| Crystal | Eg (eV) |
|---|---|
| Au0.5Pt0.5 | 0 |
| gold | 0 |
| Tl2Au4S3 | 1.63 |
| Au2Al | 0 |